CsPbBr2.1Cl0.9 has a forbidden gap of 2.47 eV.

Cs3Sb0.96Bi1.04Cl9 is a semiconductor with a forbidden gap of about 2.83 eV.

The forbidden gap of CsBi₂ is 0 eV, as it is metallic.

Cs₂SnCl₆ is a wide-gap material whose forbidden gap is around 3.9 eV.